Laboratory data

Experiment gives Rb2PdC2 (P-3m1, at the absorption edge's inflection point, at an unstated temperature, by diffuse reflectance, on a powder) an optical gap of 2.77 eV. Experiment gives LuVO4 (I41/amd, at an unstated temperature, by optical absorption, on a single crystal) an optical gap of 3.76 eV. Experiment gives CuBr (F-43m, Z1) an optical gap of 2.96 eV. Experiments find that Cs3ZnI5 (Pnma, zero-dimensional halide with isolated ZnI4 tetrahedra, diffuse reflectance) has an optical gap of 4.33 eV. Experiment gives Ga(IO3)3 (P63, at an unstated temperature, by optical measurement) an optical gap of 3.94 eV. Experiment gives MoS1.68Se0.32 (P63/mmc, 1 layer, A exciton in transmission, 0 K) an optical gap of 1.91 eV. Experiment gives LaPO4 (P21/c, host exciton creation energy near 10 K, 10 K) an optical gap of 8.0 eV. Experiments find that PbBr2 (Pnma, polarized reflectance, 8 K) has an optical gap of 3.97 eV.